What is the band gap of Ba1.812H2.618Br? It is 3.1 eV. The conduction band of Ba3Sc0.5In1.5O5Cu2S2 lies 2.09 eV above its valence band. It takes around 4.1 eV to lift an electron across the band gap of K₂BaP₂S₆. BaGe₇P₁₂ exhibits a band gap of 1.6 eV. BaPd(SeO₃)₂ is a semiconductor whose band gap is about 2.15 eV. What is the band gap of BaSn₃? It has none, as it is a metal. The band gap is 4.43 eV in BaMoO₄, against 1.63 eV in Cu₂BaSnSe₂S₂. Ba₂YTaO₆ has a band gap of 4.6 eV. Consider Ba₃Sc₂Cu₂Se₂O₅, which has a band gap of 3.09 eV.